E_g(In₆S₇) = 0.64 eV. It takes 0.7 eV to lift an electron across the band gap of InAs0.66P0.34. NaInS1.5Se0.5 has a band gap of 2.89 eV. NaIn₅S₈ has a 2.4 eV band gap. The band gap of Eu₃InP₃ is around 0.5 eV. Cu0.68Ag0.3InTe2 possesses a band gap of 0.9 eV. In0.75Tl0.25 has no band gap: it is a metal. The band gap of Sr₂TaInO₆ is 3.84 eV. For CeNiIn₄, the band gap is zero. The conduction band of AuIn₅Te₈ lies about 0.77 eV above its valence band.